K2Ti6O13 has a 3.5 eV energy gap. Hf0.3Ti0.7Se2 has a 0.1 eV energy gap.